The conduction band of rhodium(III) iodide (RhI₃) lies 1.2 eV above its valence band. BiOBr0.375I0.625 is known to have a band gap of 1.76 eV. The valence and conduction bands of Cs3Bi2Br4.44I4.56 are separated by about 2.13 eV. Cesium tellurium iodide (Cs₂TeI₆) (Eg = 1.5 eV) is a semiconductor.